| Material | Energy gap (eV) |
|---|---|
| Cs2TeI6 | 1.5 |
| Cd0.908Zn0.092Te | 1.56 |